RbHfCuSe₃ possesses a bandgap of approximately 1.2 eV. What is the bandgap of HfRuP? It has none, as it is a metal. HfNi₂Sn has no bandgap: it is a metal. The bandgap of Hf₅Ge₃ is 0 eV, as it is metallic.